| Crystal | Eg (eV) |
|---|---|
| Li2MnSn3S8 | 1.28 |
| Cs2SnCl2.57Br3.43 | 3.51 |